Reported measurements

formula, source, highest zone-centre phonon [cm⁻¹]
ZrNCl (R-3m), lab-measured, 601
FeS2 (Pnnm), lab-measured, 455
YVO4 (I41/amd), lab-measured, 891
SrO (Fm-3m), lab-measured, 224
"CoO (Fm-3m, 295 K)", lab-measured, 335
"C16H8F2N2O2 (P21/c, powder)", lab-measured, 3270
"Fe4Bi2O9 (Pbam, powder)", lab-measured, 812
"Bi2Te3 (R-3m, tetradymite)", lab-measured, 134
UB12 (Fm-3m), lab-measured, 1090